The energy gap in Cu2Ga2.4ZnS5.6 amounts to approximately 2.3 eV.

The accepted value for the energy gap of CuTe2Cl is 1.2 eV.

Copper tantalum selenide has an energy gap of 2.35 eV.

BaGdCuSe3 ($E_g$ = 1.96 eV) is a semiconductor.